Going from Ga0.995B0.005Se to Gd3Ga5O12, the band gap rises from 1.96 eV to 5.7 eV. The conduction band of Na2Ga2SnS6 lies 2.29 eV above its valence band. GaP has a 2.26 eV band gap.